BaZr0.84Fe0.16O3 is known to have a band gap of approximately 3.0 eV. ZnAl₂S₄ has a band gap of 3.42 eV. The band gap in Zn0.33Cd0.67Se amounts to approximately 1.99 eV. Li0.5Zn0.5Ge1.5Ga0.5N3 has a band gap of 3.27 eV.